Table 6. Band gap of some solids
Material	$E_g$ (eV)
NaBa4Ge3S10Cl	3.49
K3Sm(AsS4)2	2.2
BaCu2S2	2.3
YbS	1.0